Reported measurements

compound & method & unit cell \\
\hline
Ca3Ti2O7 (Cmc21, 300 K) & experiment & b = 5.42 Å \\